| Material | Band gap (eV) |
|---|---|
| LuRuB2 | 0 |
| ruthenium diselenide (RuSe2) | 0.9 |
| CeRu3Si2 | 0 |
| elemental ruthenium | 0 |